formula & method & value [1e16 cm-3] \\
\hline
SiC (P63mc): Solubility limit of gold in SiC: the highest Au concentration taken up uniformly by crystals doped during sublimation growth (for most impurities reached above 2400 degC on the (0001) Si face; lattice site not determined) & experiment & 4.9 \\